Some typical values of the bandgap are 1.4 eV for Rh2O3 (I), 2.3 eV for lead(II) chromate (PbCrO4), 3.5 eV for Y2Mo4O15, 3.1 eV for lithium metavanadate, 2.12 eV for PbHg3Ti4O12 and 2.1 eV for iron iodate.